| Crystal | Bandgap (eV) |
|---|---|
| Ba2As1.25Sb0.75S5 | 1.82 |
| La₃Ge₂S₈I | 3.1 |
| Ce₃Cl(SiS₄)₂ | 2.77 |
| SrLaCuS₃ | 1.86 |